Table 2. Band gap of some solids
Material	$E_g$ (eV)
Mo6S3Br6	1.64
Cs3Bi1.2Sb0.8Br9	2.47
BiI0.3Br0.7	0.2
Cs2SnCl4.25Br1.75	3.77
Cs2BiAgBr6	2.19
magnesium dibromide (MgBr2)	8.2